Reported measurements

[experimental] KInBr4 (Pnna): unit cell = a = 7.89 Å, b = 10.39 Å, c = 10.39 Å, 35.5 Å³ per atom
[experimental] LaIr5 (P6/mmm): unit cell = a = 5.38 Å, c = 4.21 Å, 17.6 Å³ per atom